Band gap
- PbBi2O6: 1.92 eV
- ThSO: 2.22 eV
- Ag2Nb4O11: 3.1 eV
- LaOCuS: 3.1 eV
- BaZr0.9999Bi0.0001O3: 4.9 eV
- Ba2SrSc2Cu2S2O5: 3.12 eV